CaLa₂S₄ exhibits a gap of approximately 2.7 eV. LaFe₄As₁₂ is a metallic conductor, and has no gap. LaS0.108Se0.892F has a gap of about 2.23 eV. LaPt₅ is metallic, so its gap is 0 eV. LaZrO₂N (Eg = 2.8 eV) is a semiconductor. For CsZnLaTe₃, the gap is about 2.12 eV. LaS1.86Se0.14 has a 2.5 eV gap. La₃Tl is metallic, so its gap is 0 eV. Going from LaTiO₃ to LaS0.513Se0.487F, the gap rises from 0.2 eV to 2.35 eV.